Band gap
- GeV4S8 (F-43m): 0.3 eV
- V5Ge3: 0 eV
- Te2V2O9: 2.0 eV
- V8C7: 0 eV
- VAl3: 0 eV
- Lu0.5Pr0.5VO4: 3.21 eV